TlMo6Se8
Band gap: 0 eV

La2MoO6
Band gap: 3.65 eV

IrMo3
Band gap: 0 eV

NaBiMo1.5W0.5O8
Band gap: 3.13 eV